| Material | Band gap (eV) |
|---|---|
| In2Mo6Te6 | 0 |
| La2MoO6 | 3.65 |
| GdMo6S8 | 0 |
| MoBe12 | 0 |
| disodium molybdate | 4.57 |
| Mo6Se8 | 0 |
| AgLu(MoO4)2 | 3.08 |
| Tc3Mo | 0 |
| Mn0.55Zn0.45GeN2 | 2.6 |
| Ca5Sb2(NH)2 | 1.88 |